Measured properties

formula	value (experimental) [1e-4 eV/MPa]
SnS (Pnma): Hydrostatic pressure coefficient dE/dP of the lowest direct gap (Lambda4 to Lambda4, light polarised along the source's in-layer b axis; one value, uncertain by about 8%, is given for both SnS and SnSe); negative means the gap narrows under compression	-1.3